The gap of AgAlS2 (3.13 eV) is narrower than that of Ag2ZnSiS4 (3.28 eV).

Rb2AgPS4 exhibits a gap of 2.6 eV.

How wide is the gap in Ag2HgSnS4? It's about 1.38 eV.